Reported measurements

Experiments find that Ga2O3 (R-3c, powder) has a bulk modulus of 220 GPa.
Experiment gives BN (F-43m, zincblende) a bulk modulus of 381 GPa.